Experimental results

By experiment, one obtains for La2MgGe2 (P4/mbm, powder) a unit cell of a = 7.591 Å, c = 4.486 Å.

Measurements on Na0.7La0.7Zr0.3Cl4 (P63/m, 300 K) yield a unit cell of a = 7.605 Å, c = 4.4 Å.

Measurements on LaNbTeO6 (P-1) yield a unit cell of 14.45 Å³ per atom.

Measurements on Li2MnS2O8 (P21/c, 298 K) yield a unit cell of 12.13 Å³ per atom.

Measurements on Na2H4Pt (I4/mmm, powder) yield a unit cell of a = 5.274 Å, c = 6.788 Å.

Measurements on CrReO4 (C2/m, powder) yield a unit cell of a = 9.339 Å, b = 5.687 Å, c = 4.624 Å.

By experiment, one obtains for KCoAu3C6N6 (P312) a unit cell of a = 6.828 Å, c = 7.808 Å, 18.54 Å³ per atom.

Measurements on LaCrO3 (Pnma) yield a unit cell of a = 5.478 Å, b = 7.752 Å, c = 5.514 Å, 11.71 Å³ per atom.

By experiment, one obtains for NaCO2 (P21/c, 295 K) a unit cell of 11.92 Å³ per atom.

By experiment, one obtains for C7H4 (R3c, 100 K) a unit cell of a = 16.575 Å, c = 7.58 Å, 9.11 Å³ per atom.

By experiment, one obtains for RbMnAs (P4/nmm) a unit cell of a = 4.4 Å, c = 8.064 Å, 26.02 Å³ per atom.

By experiment, one obtains for SnAu (P63/mmc) a unit cell of a = 4.323 Å, c = 5.523 Å, 22.35 Å³ per atom.

By experiment, one obtains for Ca2MgSi2O7 (P-421m, 348 K) a unit cell of a = 7.839 Å, c = 5.008 Å, 12.82 Å³ per atom.

Measurements on LaZnAsO (P4/nmm) yield a unit cell of a = 4.096 Å, c = 9.07 Å.

By experiment, one obtains for C18H21O6P (P1, 100 K) a unit cell of 9.64 Å³ per atom.

By experiment, one obtains for Te2SO7 (Pmn21) a unit cell of a = 8.88 Å, b = 6.937 Å, c = 4.654 Å.